Cs2CdSn3Se8 possesses a bandgap of around 2.16 eV.

For Ba2SnSe3F2, the bandgap is about 2.49 eV.

Ga2Se3 (sphalerite) is a semiconductor. Its bandgap is 1.98 eV.

With a bandgap of approximately 1.6 eV, In4SnSe4 is a semiconductor.

Another example is LiAlSe2, with a bandgap of 3.6 eV.

SnSe0.8Te0.2 exhibits a bandgap of 0.6 eV.